How wide is the forbidden gap in yttrium(III) sulfide? It's 2.58 eV. Consider RuS1.92, which has a forbidden gap of 1.29 eV. Take the forbidden gap of RhAsS to be 1.2 eV. The forbidden gap in CuSbPbS1.5Se1.5 amounts to about 1.06 eV. What is the forbidden gap of PbTe0.45Se0.35S0.2? It is about 0.34 eV. The accepted value for the forbidden gap of MnC2(SN)2 is 4.2 eV.